AgLu
Energy gap: 0 eV

Li0.6Ag0.4GaS2
Energy gap: 3.4 eV

Ag3AsO4
Energy gap: 1.55 eV

CsAgCl2
Energy gap: 4.17 eV

Cu0.55Ag0.4InTe2
Energy gap: 0.89 eV

AgBr0.75I0.25
Energy gap: 2.45 eV